Table 7. Band-gap energy of some solids
Material	Eg (eV)
CaLa4Ti4O15	3.79
Ba0.5Sr0.5Nb2O6	3.4